CoSn₃ has no bandgap: it is a metal.

The bandgap in CuCrSnSe₄ amounts to about 0.5 eV.

BaSn₃ is metallic, so its bandgap is 0 eV.

Cs2SnBr4.25Cl1.75 exhibits a bandgap of approximately 3.33 eV.

Sn₃Se₅S is characterized by a bandgap of around 1.41 eV.

CoSn has a bandgap of 0 eV. It is a metal.

Sn₄Ir has no bandgap: it is a metal.

Another example is C₁₆H₂₂Br₆F₂N₂Sn, with a bandgap of around 2.58 eV.

ScV₆Sn₆ is a metallic conductor, and has no bandgap.

How wide is the bandgap in CuInSnSe₄? It's about 0.71 eV.